Consider Cu₂CdGeSe₄, which has a gap of around 1.2 eV.

Another example is LaCd₃P₃, with a gap of 0.73 eV.

How wide is the gap in Cd₄SiSe₆? It's 1.95 eV.

Take the gap of Cd0.9766Zn0.0234Te to be 1.51 eV.